| Material | Forbidden gap (eV) |
|---|---|
| SrRbFe4As4 | 0 |
| CeRu4As12 | 0.1 |
| OsAs2 | 0.9 |
| LiEuAsS3 | 2.0 |